Some typical values of the band gap are 0 eV for TiAl, 3.6 eV for SrTi(PO4)2, 3.85 eV for BaLa4Ti4O15, 1.04 eV for Cs2TiBr2I4, 0 eV for OsTi and 3.08 eV for Ti0.99Cu0.01O2.